Pr2O3 is characterized by a band gap of about 3.8 eV.

What is the band gap of PrFe4As12? It has none, as it is a metal.

For Pr, the band gap is zero.

PrO2 ($E_g$ = 2.0 eV) is a semiconductor.